Reported measurements

K4CdP2 (R-3m) was studied experimentally, and its unit cell equals c = 26.98 Å.
SnO (P4/nmm, 296 K) was studied experimentally, and its unit cell equals a = 3.85 Å, c = 4.89 Å, 18.1 Å³ per atom.
As measured, NaBiO3 (R-3) is found to have a unit cell of a = 5.57 Å, c = 15.99 Å, 14.3 Å³ per atom.
Eu2C(NCl)2 (C2/m) was studied experimentally, and its unit cell equals a = 9.62 Å, b = 4.23 Å, c = 7.22 Å.
K3TaS4 (Pnma, 293 K) was studied experimentally, and its unit cell equals a = 9.31 Å, b = 10.85 Å, c = 9.41 Å, 29.7 Å³ per atom.
K2ZrHF7 (Pbca, 203 K) was studied experimentally, and its unit cell equals a = 8.52 Å, b = 13.36 Å, c = 11.45 Å, 14.8 Å³ per atom.
As measured, BaIn4Ir (Pmma, 273 K) is found to have a unit cell of a = 8.64 Å, b = 4.4 Å, c = 7.91 Å, 25.0 Å³ per atom.
As measured, PrRh3B (Pm-3m, powder, cubic perovskite) is found to have a unit cell of a = 4.21 Å.